Some typical values of the forbidden gap are 0.9 eV for RuSe2 and 1.15 eV for Ga2Se0.3Te2.7.